Table 1. Band-gap energy of some solids
Material	E_g (eV)
RhBi₂	0
URhIn₅	0
LaRh₅	0
rhodium(III) iodide (RhI₃)	1.2